How wide is the bandgap in CuAlGaO4? It's 1.87 eV.

YV2Al20 is a metal ($E_g$ = 0 eV).

CuAlGeSe4 is known to have a bandgap of about 2.25 eV.

Ta2Al is metallic, so its bandgap is 0 eV.